Values from experiment

[experimental] La3Au4 (R-3, 295 K): unit cell = a = 14.04 Å, c = 6.22 Å
[experimental] PrSi2Ru (P21/m): unit cell = 18.3 Å³ per atom
[experimental] AgBF4 (Pnma): unit cell = a = 8.09 Å, b = 5.31 Å, c = 6.75 Å, 12.1 Å³ per atom
[experimental] CsNbN2 (Fd-3m): unit cell = a = 8.74 Å
[experimental] UFe6Ga6 (Immm, powder): unit cell = c = 8.69 Å
[experimental] Li4BH10N3 (I213, 293 K): unit cell = a = 10.67 Å, 8.4 Å³ per atom
[experimental] CrNbO4 (P42/mnm): unit cell = c = 3.01 Å
[experimental] Cs3GaP2 (P21/c): unit cell = a = 11.17 Å, b = 8.66 Å, c = 18.94 Å
[experimental] Cu2SiSe3 (Cc): unit cell = a = 6.67 Å, b = 11.8 Å, c = 6.63 Å
[experimental] EuSi6 (Cmcm, powder): unit cell = a = 4.45 Å, b = 10.22 Å, c = 11.62 Å
[experimental] Cs2ZnGe3Te8 (P212121, 293 K): unit cell = a = 8.13 Å, b = 13.11 Å, c = 18.83 Å, 35.9 Å³ per atom
[experimental] Li2CrCl4 (C2/c): unit cell = 20.4 Å³ per atom